Energy gap
- Cu2GeS3: 1.59 eV
- Cu2Se: 1.2 eV
- Ba3Sc0.5In1.5O5Cu2S2: 2.09 eV
- CuGaS0.5Se1.5: 1.87 eV